PbTa2V2O11 is characterized by a band gap of around 2.24 eV. It takes about 0.7 eV to lift an electron across the band gap of vanadium(III) iodide.